Band gap
- Sr3Ti2O5F4: 3.51 eV
- PbCO3: 4.4 eV
- NaVO3: 3.1 eV
- Sr2GaSbO6: 3.83 eV
- BiZn2VO6: 2.4 eV
- SrLa4Ti4O15: 3.82 eV